Experimental results

PtSe2 (P-3m1, 295 K): Pressure at which the Eg Raman mode of PtSe2 splits on compression at room temperature, taken by the authors as a lowering of the lattice symmetry (Eg and A1g both harden with pressure) by measurement -> value 4.3 GPa
AgFeO2 (R-3m, 3R delafossite to HP1 monoclinic C2/c, 300 K): R-3m to C2/c (HP1), on compression by measurement -> value 6 GPa
MgSO4 (Cmcm, powder, 295 K): Zero-pressure incompressibility of the a axis (Cmcm, a = 5.18 A) under hydrostatic pressure, in the volume-like convention Ka = -(a/3) dP/da (positive: the axis shortens), from a Birch-Murnaghan fit to three points between 0 and 6.36 GPa at room temperature by measurement -> value 168.13 GPa
SF6 (Im-3m): Pressure at which compressed SF6 changes from solid I (body-centred cubic) to solid II (monoclinic), as found by Raman spectroscopy by measurement -> value 1.8 GPa